SrScCuS₃ is a semiconductor. Its band gap is about 2.24 eV.

Ir₄Sc₅Si₁₀ has no band gap: it is a metal.

The valence and conduction bands of Sr₂ScO₃CuS are separated by 3.17 eV.

Re₂₄Sc₅ is a metal ($E_g$ = 0 eV).